CuIr₂S₄ is known to have a band gap of around 0.15 eV. Ir₃Th₇ is a metal (Eg = 0 eV). The band gap of UIr₂Zn₂₀ is 0 eV, as it is metallic. Ba₃Ir₄Ge₁₆ is a metal (Eg = 0 eV).